Measured properties

- NaScO2 (R-3m): unit cell (experimental) a = 3.166 Å, c = 16.27 Å
- ZrZn (Pm-3m): unit cell (experimental) a = 3.336 Å, 18.56 Å³ per atom
- C4H5N2Se (C2/c, 293 K): unit cell (experimental) 11.21 Å³ per atom
- NpCl3 (P63/m): unit cell (experimental) a = 7.405 Å, c = 4.273 Å, 25.36 Å³ per atom
- VPt3 (Fm-3m): unit cell (experimental) a = 3.879 Å
- Cs2ZrCl6 (Fm-3m): unit cell (experimental) a = 10.407 Å, 31.31 Å³ per atom
- K2PtN4Cl2O8 (P21/c): unit cell (experimental) 17.03 Å³ per atom
- NdMnO3 (Pnma, powder, 295 K): unit cell (experimental) b = 7.574 Å
- ErHO (F-43m, powder, 295 K): unit cell (experimental) a = 5.246 Å
- LaV0.8Nb0.2O4 (I41/a, scheelite tetragonal, 300 K): unit cell (experimental) a = 5.329 Å, c = 11.748 Å
- RbMnAs (P4/nmm, powder, 288.3 K): unit cell (experimental) c = 8.108 Å
- FeC6O6N2H6 (P-1, 293 K): unit cell (experimental) 9.85 Å³ per atom
- K2MoI4O14 (C2/c, 293 K): unit cell (experimental) 16.26 Å³ per atom
- RuBr3 (Pmmn, 298 K): unit cell (experimental) a = 5.859 Å, b = 11.235 Å, c = 6.488 Å, 26.69 Å³ per atom
- TiCoSi (Pnma, powder): unit cell (experimental) b = 3.715 Å
- Cs2MnSO4F3 (P21/c): unit cell (experimental) 17.89 Å³ per atom
- ScCoGa (P63/mmc): unit cell (experimental) c = 8.155 Å
- CCl3 (Pnma, 305 K): unit cell (experimental) a = 11.579 Å, b = 10.198 Å, c = 6.388 Å, 23.57 Å³ per atom
- In0.916Pd1.932Cu1.152 (I4/mmm): unit cell (experimental) a = 4.092 Å, c = 7.148 Å
- Ti2CuS4 (R-3m, 293 K): unit cell (experimental) a = 7.024 Å, c = 34.834 Å, 17.72 Å³ per atom
- EuAl2Si2 (P-3m1, 293 K): unit cell (experimental) a = 4.181 Å, c = 7.259 Å, 21.98 Å³ per atom
- Fe1.02Ni1.98P (I-4, 295 K): unit cell (experimental) a = 9.001 Å, c = 4.443 Å
- YbIr2 (Fd-3m): unit cell (experimental) a = 7.477 Å, 17.42 Å³ per atom
- Rb2LiAsO4 (Cmc21, powder): unit cell (experimental) b = 11.711 Å